Cu0.59Ga0.575Ge0.42S2's bandgap is about 2.41 eV.

The valence and conduction bands of SnS are separated by around 1.08 eV.